Some typical values of the band gap are 0 eV for MnNb3S6, 1.96 eV for HfS2, 2.49 eV for CdAg2(PS3)2 and 2.25 eV for Hg3S2I2.